It takes about 0.34 eV to lift an electron across the band gap of PbTe0.45Se0.35S0.2. Na₂In₂GeS₆ is a wide-gap material with a band gap of around 3.17 eV.